| Material | Band gap (eV) |
|---|---|
| BiTeCl | 0.7 |
| CsSnCl1.5Br1.5 | 2.26 |
| Rb4CuSb2Cl12 | 0.9 |
| Pb4SCl6 | 2.5 |
| Cs2SnCl5.11Br0.89 | 4.42 |
| Bi2YO4Cl | 2.5 |